The band gap of CeRh₂ is 0 eV, as it is metallic.

The band gap of CeCrB₄ is 0 eV, as it is metallic.

The accepted value for the band gap of KCeSiS₄ is about 2.68 eV.

Ce₂TeO₂ is a semiconductor whose band gap is approximately 2.1 eV.

What is the band gap of CeIrIn₅? It has none, as it is a metal.

The accepted value for the band gap of CeTmS₃ is approximately 1.3 eV.

Ce₄Si₃S₁₂ has a 2.38 eV band gap.

CeCoSi is a metal (Eg = 0 eV).

CeMg₂ is a metal (Eg = 0 eV).

The conduction band of CeV₂BiO₈ lies 1.69 eV above its valence band.